The forbidden gap is 0.99 eV for AgIn5Te8 (alloy), 2.62 eV for Zn2In2S5, 2.92 eV for CsInSnS4, 4.08 eV for BaSrInO3F, 1.3 eV for CuIn5S8 and 3.9 eV for sodium indate (NaInO2).